Bandgap
- Hg3Bi2S2Cl8: 3.26 eV
- Hg2Cl2: 3.5 eV
- SiH0.8O0.1Cl0.1: 2.53 eV
- Cs3Sb1.86Bi0.14Cl9: 2.88 eV
- Nd3WO6Cl3: 3.66 eV
- Bi4ClI3O4: 1.81 eV